Cu3Al2 is a metallic conductor, and has no band gap. Take the band gap of Eu2CuO4 to be approximately 1.7 eV. CNTSe is a semiconductor with a band gap of 1.1 eV. What is the band gap of copper ditelluride (CuTe2)? It has none, as it is a metal. The accepted value for the band gap of ScCuCa0.01O2 is around 3.91 eV. Copper is a metal (Eg = 0 eV). The band gap of copper germanium sulphide is around 1.59 eV. Eg(CuGa3S5) = 2.4 eV. Copper selenophosphate has a 1.35 eV band gap. It takes approximately 3.52 eV to lift an electron across the band gap of Cu6Si6O18.